The band-gap energy is 1.28 eV for Ba3Zr2S7, 0.26 eV for BaBiTe3, 2.06 eV for BaScCuS3 and 0.9 eV for BaBiSe3.